KV3Sb5 is a metallic conductor, and has no gap.

The gap of KGaSnS4 is around 2.1 eV.

The conduction band of KPb2Br5 lies 4.12 eV above its valence band.

KH3(SeO3)2 is known to have a gap of 4.88 eV.

K2TeBr6 has a wider gap (2.17 eV) than KBiS2 (alloy) (1.23 eV).